Bandgap
- Ti0.9532V0.0468O2: 3.12 eV
- ZrV2O7: 2.05 eV